Measured properties

[experimental] Pt (Fm-3m, polycrystal, 295 K): Poisson's ratio = 0.38
[experimental] Ce (Fm-3m, polycrystal, 295 K): Poisson's ratio = 0.24
[experimental] Ti0.456Mo0.536C0.008 (Im-3m, 295 K): Poisson's ratio = 0.345
[experimental] Ca (Fm-3m, polycrystal, 295 K): Poisson's ratio = 0.31